Experimental results

GdHSO5 (P21/c, 100 K) | lab-measured | unit cell 10.84 Å³ per atom
Sc0.98Y0.02PO4 (I41/amd) | lab-measured | unit cell a = 6.589 Å, c = 5.806 Å
LiB3O5 (Pna21, 293 K) | lab-measured | unit cell a = 8.444 Å, b = 7.378 Å, c = 5.142 Å, 8.90 Å³ per atom
Li2ThAs2O8 (P21/c, 293 K) | lab-measured | unit cell 13.12 Å³ per atom